compound, source, unit cell
Zr2Au (I4/mmm), measured, "a = 3.272 Å, c = 11.5 Å, 20.52 Å³ per atom"
CaV2CoO7 (P21/c), measured, 12.32 Å³ per atom
SrCo2As2 (I4/mmm), measured, a = 3.955 Å
"C12H14CoN4O6 (P-1, 298 K)", measured, 9.91 Å³ per atom
"LaP4H4NO8F8 (P21/c, 273 K)", measured, 13.44 Å³ per atom
TaRu (P4/mmm), measured, "a = 3.155 Å, c = 3.206 Å, 15.96 Å³ per atom"
Al2Co3Si3O12 (Ia-3d), measured, "a = 11.46 Å, 9.41 Å³ per atom"
"Na2FeCuF7 (C2/c, 293 K)", measured, 12.64 Å³ per atom